Laboratory data

- BaTiO3 (P4mm): Slope of the ferroelectric (tetragonal to cubic) Curie temperature with oxygen vacancy content delta in BaTiO3-delta; negative means vacancies lower it. Taken as linear between 400 K at delta = 0 and about 310 K at delta = 0.0153: value (lab-measured) -5850 K per unit delta